Ta7Fe3B8 is a metal, with no band gap.

For FeC2(SN)2, the band gap is about 3.2 eV.

With a band gap of about 2.07 eV, HoFeO3 is a semiconductor.

Going from CuFeO2 to Cs2NaFeCl6, the band gap rises from 1.5 eV to 2.07 eV.

SrRbFe4As4 is a metal, with no band gap.